Reported measurements

IrSi (Pnma, powder) by measurement -> unit cell c = 6.258 Å
Mn3H2Se3O10 (P-1) by measurement -> unit cell 14.10 Å³ per atom
SnS16I4 (Fdd2) by measurement -> unit cell a = 20.83 Å, b = 21.76 Å, c = 11.41 Å, 30.78 Å³ per atom
Y2TiNiO6 (Pnma, 293 K) by measurement -> unit cell c = 5.269 Å
TbNi8Si3 (C2/c, powder) by measurement -> unit cell a = 6.32 Å, b = 13.699 Å, c = 7.492 Å
KCuMnS2 (I4/mmm, 110 K) by measurement -> unit cell a = 3.944 Å, c = 13.239 Å
Sc2O3 (Ia-3) by measurement -> unit cell a = 9.846 Å
Cu15Si4 (I-43d) by measurement -> unit cell a = 9.694 Å, 11.99 Å³ per atom
La2Co16.7Nb0.3 (R-3m) by measurement -> unit cell a = 8.52 Å, c = 12.36 Å
MnSnTeO6 (P321, powder, chiral trigonal, MnSb2O6 type, 15 K) by measurement -> unit cell a = 8.774 Å, c = 4.785 Å
LuC3O9 (P-1, 293 K) by measurement -> unit cell 14.53 Å³ per atom
Ti0.998Fe0.002Nb0.001O2 (P21/c) by measurement -> unit cell a = 4.606 Å, b = 4.986 Å, c = 4.933 Å
DyCoSi2 (Cmcm) by measurement -> unit cell a = 3.988 Å, b = 16.225 Å, c = 3.942 Å, 15.94 Å³ per atom
TiMn2O4 (Fd-3m) by measurement -> unit cell a = 8.679 Å, 11.67 Å³ per atom
NiCl2 (R-3m) by measurement -> unit cell a = 3.483 Å, c = 17.4 Å, 20.31 Å³ per atom
CaMg2Bi2 (P-3m1, powder, trigonal CaAl2Si2-type, 300 K) by measurement -> unit cell a = 4.724 Å
PdCl2 (Pnnm) by measurement -> unit cell a = 3.81 Å, b = 11 Å, c = 3.34 Å, 23.33 Å³ per atom
Na2B5H5O11 (Pna21, 293 K) by measurement -> unit cell a = 11.967 Å, b = 6.532 Å, c = 11.126 Å, 9.45 Å³ per atom
Y0.8Bi0.2FeO3 (Pnma, orthorhombic perovskite, Pnma setting, 300 K) by measurement -> unit cell a = 5.297 Å, b = 5.585 Å, c = 7.622 Å
Li2FeCuC6N6 (Fm-3m) by measurement -> unit cell a = 9.96 Å, 15.44 Å³ per atom
Sm2Au5F21 (P41212) by measurement -> unit cell a = 8.217 Å, c = 25.716 Å, 15.50 Å³ per atom
La2Co2Se2O3 (I4/mmm, powder, 295 K) by measurement -> unit cell a = 4.071 Å, c = 18.425 Å
C4N5S3 (P-1, 293 K) by measurement -> unit cell a = 4.446 Å, b = 8.407 Å, c = 9.671 Å
Na2Nb4O11 (Cc, 300 K) by measurement -> unit cell 12.04 Å³ per atom
Ho2Ge2O7 (P41212) by measurement -> unit cell a = 6.807 Å
CaB6 (Pm-3m) by measurement -> unit cell a = 4.15 Å, 10.21 Å³ per atom
In6Ge2PtO9 (Fm-3m, 293 K) by measurement -> unit cell a = 10.06 Å, 14.14 Å³ per atom
Y1.9Zn0.1Ti2O7 (Fd-3m, 295 K) by measurement -> unit cell a = 10.096 Å
Ni0.99Co0.01Sb0.84As0.15Bi0.01S (P213) by measurement -> unit cell a = 5.894 Å
Al2NiO4 (Fd-3m) by measurement -> unit cell a = 8.046 Å
Y2MnFeO6 (Pnma, 6 K) by measurement -> unit cell a = 5.681 Å, b = 7.501 Å, c = 5.267 Å
NaSrFe2F7 (Fd-3m, 293 K) by measurement -> unit cell a = 10.632 Å